Measured properties

Li (Im-3m, polycrystal): Rise in the activation energy of Li self-diffusion (vacancy formation plus hopping) in bcc Li-Mg per at.% Mg, linear fit over 0 to 20 at.% Mg with an intercept of 0.4993 eV by measurement -> value 0.0057 eV per at.% Mg